The band gap is 3.5 eV for ZnAl₂Se₄, 1.5 eV for Tl₄SnSe₄, 1.86 eV for Tl₆SeI₄, 2.95 eV for Al₂CdSe₄, 2.08 eV for CuGaSSe and 2.25 eV for EuCdGeSe₄.